Measured properties

Q: What unit cell has been measured for C9H9ClN2O2 (P-1, 298 K)?
A: 10.20 Å³ per atom.

Task: give the experimental result for Sr8Fe8O23 (I4/mmm).
Answer: unit cell a = 10.929 Å, c = 7.698 Å, 11.79 Å³ per atom